Band gap
- CeIr5: 0 eV
- CeRh3: 0 eV
- CeOs4P12: 0.3 eV
- CeSbSe2O: 0.6 eV
- CeRu2Si2: 0 eV
- CePd2In: 0 eV
- K4Ce2Ta10O30: 2.3 eV
- CeS: 0 eV
- CePt2Sn2: 0 eV
- Ce2Te3: 1.2 eV